BiOIO₃ has a band gap of 3.2 eV.

CuSeO₃ exhibits a band gap of 3.9 eV.

With a band gap of 0.92 eV, Ba₂TbBiO₆ is a semiconductor.

La₂MnNiO₆ has a band gap of 1.4 eV.